| Crystal | $E_g$ (eV) |
|---|---|
| lithium magnesium nitride (LiMgN) | 3.3 |
| vanadium nitride (VN) | 0 |
| Mg0.375Mn0.625GeN2 | 2.7 |
| Li0.2Zn0.8Ge1.2Ga0.8N3 | 3.16 |
| titanium(III) nitride (TiN) | 0 |
| Na2H3C3N3O4 | 5.06 |
| SrSi2O2N2 | 5.88 |
| BaZrN2 | 1.97 |
| C16H22Cl6F2N2Sn | 4.24 |
| magnesium silicon nitride (MgSiN2) | 5.6 |